The valence and conduction bands of BiTeCl are separated by 0.7 eV.

Cs2BiAgCl6 is a semiconductor whose forbidden gap is 2.77 eV.

How wide is the forbidden gap in Rb2TeCl6? It's 2.38 eV.

Take the forbidden gap of InSb2S4Cl to be around 1.8 eV.

With a forbidden gap of 3.22 eV, BiOCl is a wide-gap material.

For BaZn(TeO3)Cl2, $E_g$ = 4.48 eV.